In the laboratory, CdI2 (P-3m1, an indirect gap, at 77 K, by optical absorption, on a single crystal) shows a band gap of 3.48 eV. According to lab measurements, YbB12 (Fm-3m, face-centered cubic, Arrhenius fit of Hall resistivity) has a band gap of 0.02 eV. In the laboratory, P (Cmce, black phosphorus, literature experiment) shows a band gap of 0.31 eV. In the laboratory, BiOCl (P4/nmm, nanostructure, tetragonal BiOCl (JCPDS 06-0249), UV-vis diffuse reflectance) shows a band gap of 3.22 eV. In the laboratory, Bi4I3BrO4 (P4/nmm, diffuse-reflectance absorption edge) shows a band gap of 1.76 eV. In the laboratory, BiOCl (P4/nmm, powder, tetragonal, UV-vis diffuse reflectance spectroscopy, 300 K) shows a band gap of 3.26 eV. According to lab measurements, InSb0.067P0.933 (F-43m, optical absorption (Reihlen 1990 data, 10 K) has a band gap of 1.23 eV. In the laboratory, GeV4S8 (F-43m, cubic lacunar spinel, infrared reflectivity, 300 K) shows a band gap of 0.35 eV. In the laboratory, Sr3Ir2O7 (Ccce, tetragonal Ruddlesden-Popper n=2, quoted earlier experiment) shows a band gap of 0.13 eV. According to lab measurements, GaSe0.316Te0.684 (P63/mmc, nanostructure, micro-photoluminescence peak, 295 K) has a band gap of 1.34 eV. In the laboratory, WS2 (P63/mmc, film, 1 layer, UPS and inverse photoemission) shows a band gap of 2.43 eV. According to lab measurements, LuFe2O4 (R-3m, optical spectroscopy) has a band gap of 0.5 eV.